The forbidden gap of Cu2GeS1.2Se1.8 is around 1.26 eV. FeAsSe has a 0.6 eV forbidden gap. With a forbidden gap of 2.08 eV, CsPbPSe₄ is a semiconductor. Going from Sn₂SbSe₂I₃ to Ba2As2S4.8Se0.2, the forbidden gap rises from 1.22 eV to 1.92 eV. What is the forbidden gap of germanium diselenide? It is 2.5 eV. CsHfCuSe₃ exhibits a forbidden gap of about 1.2 eV. SnS1.25Se0.75 has a 1.71 eV forbidden gap. The forbidden gap of niobium(IV) selenide is 0 eV, as it is metallic. For Dy₄O₄Se₃, E_g = 1.32 eV.